BaGa2SiS6 exhibits a gap of around 3.75 eV.

Ga0.75In0.25Sb is a semiconductor. Its gap is approximately 0.5 eV.

For Zn0.9Ge0.9Ga0.2N2, the gap is about 3.05 eV.

For Ga2S3, E_g = 2.84 eV.